YbGa5Co is a metal (E_g = 0 eV).

For Yb, the energy gap is zero.

The accepted value for the energy gap of LaYbS3 is around 1.6 eV.

YbPd is a metal (E_g = 0 eV).

Consider Yb2O3, which has an energy gap of about 4.9 eV.

NaYbS2 possesses an energy gap of 2.7 eV.